Some typical values of the bandgap are 4.04 eV for Sr5Nb4O15, 3.12 eV for NbAgSe2O7, 0 eV for Ti4Co2O and 1.75 eV for CuBi2O4.